Table 9. Forbidden gap of some solids
Material	E_g (eV)
Li2Co(WO4)2	2.96
Co2Sc	0
CoLa3	0
Sr2Co(BO3)2	3.5
La(CoB)2	0
CoP3	0.43
Mg2CoH5	2.0
LuCo2	0
CoGeTe	0.6
UCo2	0